Ba2TbBiO6
Band gap: 0.92 eV

CaPd2Bi2
Band gap: 0 eV